CsAgCl₂ (E_g = 4.17 eV) is a wide-gap material. The accepted value for the bandgap of Cs3Sb0.48Bi1.52Cl9 is approximately 2.88 eV. Cu₆PS₅Cl possesses a bandgap of approximately 2.22 eV. The valence and conduction bands of CsPbBr0.9Cl2.1 are separated by 2.72 eV.